ZnMn2O4 has a band gap of about 1.7 eV.

RbPb2Nb3O10 has a 2.6 eV band gap.

RbMoO3(IO3) is characterized by a band gap of approximately 3.1 eV.

Sn0.97Ni0.03O2 has a band gap of 3.76 eV.

Consider CuTa2O6, which has a band gap of about 2.4 eV.

BaAl2B2O7 is known to have a band gap of 6.19 eV.